With a band gap of 3.3 eV, GaInO₃ is a wide-gap material. E_g(Sr₂GaO₃CuSe) = 1.86 eV. RbGaGeS₄ (E_g = 3.26 eV) is a wide-gap material. FeGa₅U has a band gap of 0 eV. It is a metal.